Cs2ZnSn3Se8
Band gap: 2.12 eV

Cu1.92Zn0.98Ge0.18Si0.85Se4
Band gap: 1.95 eV

Na6ZnS4
Band gap: 3.47 eV

zinc rhodium oxide
Band gap: 2.2 eV

Bi2ZnOB2O6
Band gap: 3.03 eV

ZnCr2Se4
Band gap: 1.28 eV